For Bi3Sr, the band gap is zero. BiGdO3 is a semiconductor with a band gap of 2.25 eV. Rb3Bi2Br9 has a band gap of around 2.62 eV. What is the band gap of La4Bi3? It has none, as it is a metal. The band gap of RuBi3 is 0 eV, as it is metallic. The conduction band of Cs3Sb1.7Bi0.3Cl9 lies around 2.85 eV above its valence band.